Ba₂ZrTiO₆
Bandgap: 3.3 eV

yttrium scandium aluminum garnet
Bandgap: 6.0 eV

barium metaniobate
Bandgap: 3.77 eV

Bi₂BrIO₂
Bandgap: 1.86 eV